The conduction band of disilver carbonate (Ag₂CO₃) lies 2.5 eV above its valence band. The valence and conduction bands of C₂₂H₂₂N₂O₂S₂ are separated by about 2.73 eV. Mo₃Al₂C is a metal (E_g = 0 eV). Niobium germanium carbide is metallic, so its band gap is 0 eV. What is the band gap of V₆C₅? It has none, as it is a metal. Nb₆C₅ has no band gap: it is a metal.